The band gap in CsInSn2Se6 amounts to around 1.78 eV.

For Cs2SnCl2.35Br3.65, $E_g$ = 3.4 eV.

Take the band gap of Cs2FeP2Se6 to be around 2.02 eV.

Another example is CsSn0.66Ge0.34Br3, with a band gap of approximately 1.9 eV.

Cs3Sb0.26Bi1.74Cl9's band gap is 2.95 eV.

The band gap in Cs2PtCl6 amounts to around 2.16 eV.